- KAs4IO6 (P6/mmm): unit cell (lab-measured) a = 5.28 Å, c = 9.17 Å, 18.5 Å³ per atom
- IO3 (P-1): unit cell (lab-measured) a = 5.01 Å, b = 6.74 Å, c = 6.79 Å
- Nb5Sn2Al (I4/mcm, powder, tetragonal W5Si3-type, 300 K): unit cell (lab-measured) a = 10.64 Å, c = 5.22 Å
- KAuSe2 (P4/mbm): unit cell (lab-measured) a = 7.7 Å, c = 3.67 Å
- Tm (P63/mmc): unit cell (lab-measured) a = 3.54 Å, c = 5.57 Å, 30.3 Å³ per atom
- Y(Al2Fe)4 (I4/mmm): unit cell (lab-measured) a = 8.76 Å, c = 5.04 Å
- RhSb (Pnma): unit cell (lab-measured) a = 5.97 Å, b = 3.86 Å, c = 6.32 Å
- Li3Cu2SbO6 (C2/m, powder, 10 K): unit cell (lab-measured) a = 5.47 Å, b = 8.7 Å, c = 5.36 Å
- BaAgSb (P63/mmc): unit cell (lab-measured) a = 4.84 Å, c = 9.18 Å
- Sr3CoNbO7 (I4/mmm): unit cell (lab-measured) a = 3.92 Å, c = 20.36 Å
- Sr2Sb (I4/mmm): unit cell (lab-measured) a = 5 Å, c = 17.41 Å, 36.3 Å³ per atom
- K3NaFeCl6 (R-3c, 10 K): unit cell (lab-measured) a = 11.89 Å, c = 13.73 Å, 25.5 Å³ per atom
- BaH4C4O6 (P21/c, 298 K): unit cell (lab-measured) 10.2 Å³ per atom
- CaTa2Bi2O9 (Cmc21): unit cell (lab-measured) a = 24.95 Å, b = 5.43 Å, c = 5.46 Å, 13.2 Å³ per atom
- Pu2Pt3Si5 (Ibam, orthorhombic U2Co3Si5-type): unit cell (lab-measured) a = 9.92 Å, b = 11.44 Å, c = 6.01 Å
- Sm4I6O (P63mc, 293 K): unit cell (lab-measured) c = 8.05 Å